YGa2 is a metallic conductor, and has no bandgap.

It takes 3.8 eV to lift an electron across the bandgap of CsYSiS4.

Y2AlGe3 has no bandgap: it is a metal.

Cs2LiYBr6 is known to have a bandgap of 5.7 eV.

AgY is a metal, with no bandgap.

What is the bandgap of Y3Os4Ge13? It has none, as it is a metal.

It takes 6.69 eV to lift an electron across the bandgap of Y2SiO5.

Another example is Y6Ge2.5S14, with a bandgap of around 1.71 eV.

YRuO3 is a narrow-gap material with a bandgap of approximately 0.07 eV.

The bandgap in Y3Al5O12 amounts to 6.5 eV.